Some typical values of the bandgap are 2.86 eV for Bi12SnO20, 2.3 eV for magnesium tin nitride, 1.5 eV for NaSn0.5Fe0.5S2, 2.0 eV for SnIn4S8, 1.98 eV for Ga2GeSnSe6 and 1.8 eV for InTlSnS4.